CaMg1.42Zn0.58N2
Gap: 2.8 eV

NaSn0.5Fe0.5S2
Gap: 1.5 eV

Cu₃NaSn₂O₆
Gap: 2.2 eV

Na₂FeH₄C₅(N₂O)₃
Gap: 2.45 eV

NaZrCuSe₃
Gap: 1.0 eV

sodium iridate (Na₂IrO₃)
Gap: 0.42 eV

sodium trioxovanadate(V) (NaVO₃)
Gap: 3.1 eV

Na₂Zn₂S₃
Gap: 3.6 eV

NaSnAs
Gap: 0.65 eV

NaZrCuS₃
Gap: 1.4 eV